Consider GdBi2ClO4, which has a band gap of 2.34 eV.

AgBiSeO ($E_g$ = 0.95 eV) is a semiconductor.

Bi3Fe is a metallic conductor, and has no band gap.

Ag0.65Bi0.45I2 has a 1.5 eV band gap.

For Ba5In4Bi5, the band gap is zero.

What is the band gap of Zr3Bi? It has none, as it is a metal.